NbAgSe₂O₇ has a band gap of approximately 3.12 eV. What is the band gap of Nb₂Ru₃? It has none, as it is a metal. The accepted value for the band gap of Ba0.4Sr0.6Nb2O6 is approximately 3.35 eV. With a band gap of 2.0 eV, niobium(V) bromide is a semiconductor. Nb₃As is a metal (E_g = 0 eV). NaOsO₃ has a 0.1 eV band gap. Na₃Sn₂ClF₆ is a wide-gap material whose band gap is 3.88 eV. It takes around 4.05 eV to lift an electron across the band gap of sodium tetrathiophosphate (Na₃PS₄). The accepted value for the band gap of NaH₄C₃N₃O₄ is 5.06 eV. Na₃C₃N₃O₃ is an insulator. Its band gap is 5.06 eV.